Reported measurements

| compound | value [eV/GPa], lab-measured |
|---|---|
| GaN (P63mc): Linear coefficient a of the absorption edge of wurtzite GaN under hydrostatic pressure, in the fit E(p) = E(0) + a p + b p^2 up to 5.5 GPa at room temperature (positive: the gap widens under compression) | 0.047 |